Bandgap
- SrBi2Ta2O9: 4.0 eV
- SrCdGeSe4: 1.9 eV
- Sr3GeOS4: 4.1 eV
- SrCd2P2: 1.29 eV